{"formula": "Cr2GaC (P63/mmc, film, 100 K): Volume magnetisation (±10%) with 50% of Cr replaced by Mn, at 100 K in a 5 T in-plane field, after subtracting a linear background", "source": "lab-measured", "value [kA/m]": 200}